Reported measurements

MnRh (Pm-3m): Approximate temperature down to which bulk cubic (CsCl-type) MnRh stays paramagnetic on cooling; below it the alloy transforms, with large thermal hysteresis, to a tetragonal CuAu-type phase inferred to be antiferromagnetic (a magnetostructural transition, not a Néel point of the cubic phase) | measured | value 170 K